For PbGa4S7, the forbidden gap is approximately 3.08 eV. Ga0.75In0.25Sb is characterized by a forbidden gap of 0.5 eV. Ba4Ga4SnSe12 possesses a forbidden gap of 2.16 eV. Consider GaN, which has a forbidden gap of around 3.4 eV. (Al0.17Ga0.83)2O3 is a wide-gap material whose forbidden gap is 4.98 eV. BaGa2SnSe6 is a semiconductor. Its forbidden gap is 1.95 eV. The valence and conduction bands of Zn0.9Mn0.1Ga2Se4 are separated by 2.34 eV. The forbidden gap in CdGa2O4 amounts to 3.5 eV. What is the forbidden gap of Bi2Ga4O9? It is 2.75 eV. Ga2Se0.6Te2.4 is a semiconductor whose forbidden gap is approximately 1.2 eV.